PbCO3 possesses a band gap of about 4.4 eV.

It takes about 1.8 eV to lift an electron across the band gap of Pb5S2I6.

The valence and conduction bands of Pb0.9Cd0.1I2 are separated by 2.4 eV.

Pb0.97Sn0.03Se is known to have a band gap of approximately 0.24 eV.

For RbPb2Cl5, Eg = 4.83 eV.

The band gap of PbTa4O11 is 3.8 eV.

What is the band gap of CsPbBr1.2Cl1.8? It is approximately 2.65 eV.

For Pb2V3Se5O18, the band gap is approximately 3.14 eV.

Pb0.88Ge0.12Se exhibits a band gap of approximately 0.28 eV.

Take the band gap of PbBi2O6 to be 1.92 eV.